Bandgap
- NiAl3: 0 eV
- Al2Lu: 0 eV
- Er2Al3Si2: 0 eV
- AlSnBO4: 3.73 eV
- CuAl0.5Ga0.5Se2: 2.21 eV
- CuAl0.75Ga0.25O2: 3.17 eV